CuTa2O6 (Eg = 2.4 eV) is a semiconductor.

The bandgap of TaGe2 is 0 eV, as it is metallic.

With a bandgap of about 5.1 eV, YTaO4 is an insulator.

Ta3Be2 is metallic, so its bandgap is 0 eV.

Ba2ScTaO6 is a wide-gap material with a bandgap of around 4.66 eV.

Consider Sr2TaInO6, which has a bandgap of 3.84 eV.